According to lab measurements, Cu12As4S13 (I-43m, at 298 K, by electromotive force measurements) has a formation enthalpy of -674 kJ/mol.

In the laboratory, PtPb (P63/mmc, give or take 0.034, by direct synthesis calorimetry) shows a formation enthalpy of -69 kJ/mol.